Gap
- cobalt monogermanide: 0 eV
- RbSmGeSe4: 2.2 eV
- Cu2GeS1.2Se1.8: 1.26 eV
- uranium rhodium germanium (URhGe): 0 eV